Task: give the experimental result for Mg(HO)2 (P-3m1, powder, in the basal plane, 293 to 583 K).
Answer: linear thermal expansion coefficient 14 10⁻⁶/K

Task: give the experimental result for B6P (R-3m, powder, 298 to 1280 K).
Answer: linear thermal expansion coefficient 6 10⁻⁶/K

Q: What linear thermal expansion coefficient has been measured for CrB2 (P6/mmm, powder, in the basal plane, 300 K)?
A: 11 10⁻⁶/K.

Task: give the experimental result for MgAgSb (I-4c2, powder, along a, 300 to 573 K).
Answer: linear thermal expansion coefficient 15 10⁻⁶/K

Q: What linear thermal expansion coefficient has been measured for KAlSiO4 (P63, powder, in the basal plane, 293 to 1123 K)?
A: 21 10⁻⁶/K.

Task: give the experimental result for SrPbO3 (Pnma, polycrystal, 63% dense, 300 to 1100 K).
Answer: linear thermal expansion coefficient 13 10⁻⁶/K

Q: What linear thermal expansion coefficient has been measured for CaAl2SiO6 (C2/c, 298 to 1473 K)?
A: 9.3 10⁻⁶/K.

Q: What linear thermal expansion coefficient has been measured for Nb2SnC (P63/mmc, powder, along c, 298 to 1073 K)?
A: 14 10⁻⁶/K.

Q: What linear thermal expansion coefficient has been measured for BN (P63/mmc, hexagonal layered (h-BN), in the basal plane, 300 K)?
A: -2.7 10⁻⁶/K.

Q: What linear thermal expansion coefficient has been measured for In (I4/mmm, film, body-centred tetragonal, along c, 303 to 429 K)?
A: -43 10⁻⁶/K.

Q: What linear thermal expansion coefficient has been measured for Hf0.97Zr0.03C (Fm-3m, 100% dense, 296 to 1273 K)?
A: 7.4 10⁻⁶/K.

Q: What linear thermal expansion coefficient has been measured for UBe13 (Fm-3c, powder, NaZn13-type cubic, 300 K)?
A: 8.3 10⁻⁶/K.

Task: give the experimental result for Si (Fd-3m, 300 K).
Answer: linear thermal expansion coefficient 2.6 10⁻⁶/K

Q: What linear thermal expansion coefficient has been measured for NiAl2O4 (Fd-3m, powder, 298 to 1273 K)?
A: 8.3 10⁻⁶/K.

Q: What linear thermal expansion coefficient has been measured for LiF (Fm-3m, 295 K)?
A: 36 10⁻⁶/K.

Q: What linear thermal expansion coefficient has been measured for Ta2AlC (P63/mmc, powder, in the basal plane, 298 to 1073 K)?
A: 9.2 10⁻⁶/K.